La₃SnGa₅O₁₄
Band gap: 4.6 eV

Ga0.2In0.8P
Band gap: 1.54 eV

GaV₄Se₈
Band gap: 0.17 eV

BiGaTeO₆
Band gap: 3.49 eV

CoGa₂O₄
Band gap: 3.55 eV

UCoGa
Band gap: 0 eV

LuGa₃
Band gap: 0 eV

LiGaSiS₄
Band gap: 4.11 eV

Ga0.2In1.8Se3
Band gap: 1.98 eV

Ga0.917In0.083As0.079Sb0.921
Band gap: 0.62 eV